Measured properties

- Cr2HgS4 (Fd-3m, 295 K): Volume drop of HgCr2S4 at its pressure-induced cubic Fd-3m to tetragonal I41/amd transition at 20 GPa (quasi-hydrostatic, room temperature); positive means the volume shrinks: value (experimental) 4 %
- Sr2TaCrO6 (I4/m, powder): Degree of rock-salt Cr/Ta long-range order on the octahedral sites of Sr2CrTaO6 made by solid-state reaction, at room temperature. It is 2 x (Ta fraction on the Ta-rich site) - 1, so 100% is full rock-salt order and 0% is random. Uncertainty 1%; one as-made sample, not necessarily at equilibrium: value (experimental) 62 %
- La2O3 (Ia-3, film): Lattice mismatch to GaAs, (a_oxide - 2a_GaAs)/2a_GaAs, of undoped cubic La2O3, the Y-free reference of a La2-xYxO3 series; positive means the oxide's lattice constant exceeds twice that of GaAs: value (experimental) 0.04 %
- FeSi2 (P4/mmm, nanostructure): Decrease in the Debye sound velocity (from the low-energy Fe-partial phonon density of states, room temperature) of (112)-oriented alpha-FeSi2 nanoislands on Si(111) when their average height falls from 20 nm to 1.5 nm; positive means slower in the thinner islands: value (experimental) 18 %
- RbCl (Fm-3m): Volume decrease of RbCl at the pressure-induced rock-salt to CsCl-type transition near 4.9 kbar, as a percentage of the rock-salt volume at the transition (positive means contraction), from volumetric measurement: value (experimental) 14.6 %
- FePt (P4/mmm, film, (001) face): Orbital share of the total Fe 3d moment, orbital/(spin + orbital), in Pt-sandwiched L10 FePt(001) films: the same, within 1 percentage point, for thicknesses of 1, 2, 3 and 10 Fe/Pt bilayers: value (experimental) 5 %
- Fe (Im-3m, (110) face): Increase of the magnetization of the topmost atomic layer of Fe(110) relative to bulk Fe at room temperature (positive means enhanced; lower end of the reported range of about 36 to 40%): value (experimental) 36 %
- Re (P63/mmc, (10-10) face): Approximate contraction of the spacing between the first and second atomic layers of the clean Re(10-10) surface, relative to the bulk spacing (positive is a contraction; tentative, from only two diffracted beams): value (experimental) 17 %
- Ga2O3 (C2/m, nanostructure): Approximate volume decrease when monoclinic (C2/m) Ga2O3 changes to corundum (R-3c) at 16.4 GPa and room temperature; positive means the corundum phase is denser: value (experimental) 6.5 %
- TaTe4Ir (Pmn21, 295 K): Contraction of the in-plane lattice constant b (across the chains) of TaIrTe4 between ambient pressure and 23.3 GPa of quasi-hydrostatic pressure (not biaxial strain), relative to the ambient value; positive means shorter: value (experimental) 5.3 %
- GeTe (R3m, film): Relative increase of the c/a ratio when (0001)-oriented films are thinned from bulk-like (about 62 nm) to a few nm; c grows, a shrinks, and the cell volume stays constant within 1%: value (experimental) 3 %
- KCl (Fm-3m, powder): Volume decrease of KCl on going from rocksalt to CsCl type at the transition pressure (about 20 kbar), as a percentage of the rocksalt volume (positive: CsCl type is denser), from volumetric measurement: value (experimental) 11.2 %
- FeGe (P6/mmm): Average in-plane lattice distortion of FeGe at 110-115 K in the A-type antiferromagnetic state, as difference over sum of {200} spacings that are equal in the hexagonal paramagnet (0.02% for d(200) over d(020), 0.04% for d(2-20) over d(200)): value (experimental) 0.03 %
- MnAlGe (P4/nmm): Relative change in lattice constant a of MnAlGe when Fe replaces 20% of the Mn (not the Al), giving (Mn0.8Fe0.2)AlGe; positive means a expands: value (experimental) 0.4 %
- SiC (F-43m): Volume reduction when zinc-blende (3C) SiC transforms to rocksalt at about 100 GPa (positive means rocksalt is smaller): value (experimental) 20.3 %
- CaO (Fm-3m): Decrease in volume when rocksalt (B1) CaO turns into the CsCl-type (B2, Pm-3m) phase at 60 to 70 GPa, positive meaning B2 is smaller: value (experimental) 11 %
- Ti (P63/mmc, 1166 K): Decrease in electrical resistivity when hcp (alpha) Ti transforms to bcc (beta) Ti on heating through 1166 K, in percent of the hcp value (approximate; positive means bcc is lower): value (experimental) 9 %
- GeTe (R3m, powder): Approximate total relative increase of the unit-cell volume on warming from 25 K to 300 K in rhombohedral GeTe with 20% of the Te replaced by Se (about 0.8% in pure GeTe): value (experimental) 0.6 %
- Pd (Fm-3m, (110) face): Change of the spacing between the second and third atomic layers of Pd(110), relative to the bulk spacing (positive is expansion; uncertainty ±2.2 percentage points): value (experimental) 1 %
- Ta2NiS5 (Cmcm, 15 K): Magnitude (unsigned) of the relative frequency change of the third B2g Raman mode of Ta2NiS5 (mostly S motion; 32.86 meV unstrained, 32.83 meV strained) under 0.25% uniaxial, not biaxial, tensile strain along the a axis in the (010) plane, at 15 K: value (experimental) 0.1 %
- BaSe (Fm-3m): Volume decrease of BaSe at its pressure-induced NaCl (B1) to CsCl (B2) transition at 60 kbar (positive means the CsCl phase is smaller): value (experimental) 13.9 %
- Cu(IrS2)2 (Fd-3m, powder): Compression of cubic spinel CuIr2S4 between ambient pressure and a hydrostatic pressure of 1.3 GPa at room temperature, the limit of the cubic phase (positive means the cell shrinks; the source calls it a compression and compares it with a volume decrease): value (experimental) 0.8 %
- Cs2TeBr6 (Fm-3m, powder): Relative decrease of the indirect band gap under hydrostatic (not uniaxial) compression from ambient pressure to 9.5 GPa; a positive value means the gap narrows, from 1.9 eV at ambient pressure, and the crystal stays cubic: value (experimental) 10 %
- W (Im-3m, surface, (110) face, bcc): clean W(110), change of second interlayer spacing d23: value (experimental) 0 %